Take the band gap of Cd2Ta2O7 to be about 3.35 eV. TaN has no band gap: it is a metal. What is the band gap of Ti75Ta25? It has none, as it is a metal. Another example is CsTaN2, with a band gap of around 2.2 eV. CoTa2 is a metal (Eg = 0 eV). The valence and conduction bands of K3Ta3B2O12 are separated by approximately 4.0 eV. For K7TaAs4, the band gap is 1.8 eV. TaB2 is a metal (Eg = 0 eV). CrTa3S6 is a metallic conductor, and has no band gap. OsTa has a band gap of 0 eV. It is a metal.